composition & method & unit cell \\
\hline
PrMn2Si2 (I4/mmm) & experiment & a = 4.019 Å, c = 10.551 Å, 17.04 Å³ per atom \\
La2O3 (Ia-3) & experiment & a = 11.42 Å, 18.62 Å³ per atom \\
Rb3B12H12I (R-3m) & experiment & a = 10.404 Å, c = 11.555 Å, 12.90 Å³ per atom \\
EuAu3In3 (Pmmn) & experiment & a = 4.542 Å \\
PrCoO3 (Pnma) & experiment & a = 5.344 Å, b = 7.578 Å, c = 5.377 Å, 10.89 Å³ per atom \\
Y (P6/mmm, hexagonal hP3, CaHg2-type (omega-Ti type)) & experiment & a = 5.781 Å, c = 3.345 Å \\
Na2GeH16Se3O8 (P21/c) & experiment & 11.86 Å³ per atom \\
U2PbSe5 (P21/c) & experiment & 25.70 Å³ per atom \\
Ba2YOsO6 (Fm-3m, powder, cubic ordered double perovskite, 290 K) & experiment & a = 8.354 Å \\
CsCaF3 (Pm-3m) & experiment & a = 4.526 Å \\
CeIrSi (P213) & experiment & a = 6.292 Å \\
C10H16Cl4N6Pd (P-1, 110 K) & experiment & 11.10 Å³ per atom \\
BiB2O4F (P32) & experiment & a = 6.715 Å, c = 6.469 Å, 10.52 Å³ per atom \\
NaCu3V4O12 (Im-3, polycrystal) & experiment & a = 7.253 Å \\
Tl3SbS4 (P1) & experiment & 27.74 Å³ per atom \\
Li3Ca0.406Sr0.594MnN3 (R-3, 295 K) & experiment & a = 5.823 Å, c = 18.886 Å \\
CaB6 (Pm-3m) & experiment & a = 4.145 Å, 10.17 Å³ per atom \\
AgTe4Au (P2/c) & experiment & b = 4.478 Å \\
Ni3(PO4)2 (P21/c) & experiment & a = 5.83 Å, b = 4.7 Å, c = 10.107 Å \\
BaPrCuS3 (Pnma, powder) & experiment & b = 4.113 Å \\
FePt3 (Pm-3m, powder) & experiment & a = 3.866 Å \\
UNiSb2 (P4/nmm) & experiment & a = 4.322 Å, c = 9.081 Å \\
H9Pb2C4Br2NO2 (P-1, 133 K) & experiment & 13.11 Å³ per atom \\
H3C2S2O (P-1, 123 K) & experiment & 13.15 Å³ per atom \\